Another example is Ba3Sc2Cu2Se2O5, with a band gap of 3.09 eV.

CsTe2O6 ($E_g$ = 1.36 eV) is a semiconductor.